Zinc silicon phosphide is a semiconductor. Its forbidden gap is around 2.1 eV.

As0.19P0.81 is characterized by a forbidden gap of 0.2 eV.

How wide is the forbidden gap in Li3GaP2? It's 2.18 eV.

How wide is the forbidden gap in Al0.25Ga0.25In0.5P? It's 2.25 eV.